Zinc iodide (ZnI2) is a wide-gap material with a band gap of 4.75 eV. It takes 1.49 eV to lift an electron across the band gap of iridium(III) iodide (IrI3). The valence and conduction bands of CsSnIBr2 are separated by about 1.65 eV. Zirconium diiodide (ZrI2) is characterized by a band gap of approximately 0.1 eV.